The band gap is 9.9 eV in CsF, against 4.17 eV in CsAgCl₂. Eg(Cs₂KBiCl₆) = 3.35 eV. The conduction band of Cs₂InAgBr₆ lies approximately 2.36 eV above its valence band. Cs has a band gap of 0 eV. It is a metal. The accepted value for the band gap of Cs3Bi1.6Sb0.4Br9 is 2.52 eV.